E_g(In0.4Ga1.6HgSe4) = 1.99 eV. Bi2Te2Se possesses an energy gap of 0.3 eV.